Table 4. Gap of some solids
Material	Eg (eV)
zinc gallium telluride (ZnGa2Te4)	1.35
gallium antimonide (GaSb)	0.7
Fe1.4Ga0.6O3	2.46
copper thiogallate	2.43
Ga3Zr5	0
ZrNi2Ga	0